composition & method & value [A] \\
\hline
LaB6 (Pm-3m, 300 K): Cubic lattice constant under 29.5 GPa of pressure, down from 4.1581 A at ambient pressure & experiment & 3.9798 \\
GaN (F-43m, film): Distance from a Cr atom on a Ga site to its second-neighbour Ga atoms in zinc-blende GaN with about 6% of Ga replaced by Cr (absolute distance, not a change) & experiment & 3.2 \\
V3S4 (C2/m, powder): Layer-stacking lattice constant (c of the I2/m cell, spanning two full metal layers and two half-vacant layers) of V3S4 with one third of the V replaced by Fe, FeV2S4; the absolute length, not a change & experiment & 11.257 \\
CuGeO3 (Pmma, powder, 78 K): Ni–O distance to the two apical oxygens for Ni on the Cu site at 6% Ni, shorter than the host's apical Cu–O distance of 2.78 Å (of two similarly good EXAFS fits, the one that agrees with ionic radii) & experiment & 2.33 \\